Zn2NF exhibits a band gap of around 2.8 eV. How wide is the band gap in Zn2NCl? It's about 3.21 eV. BeGeN2's band gap is approximately 4.9 eV. Consider SrTiN2, which has a band gap of 1.63 eV.